Values from experiment

Al (Fm-3m): Slope of the cubic lattice constant of fcc Al with Zn content at room temperature, from a linear fit to X-ray data starting at 0.40494 nm for pure Al (negative: Zn contracts the lattice) | experimental | value -0.854 1e-4 nm per at.% Zn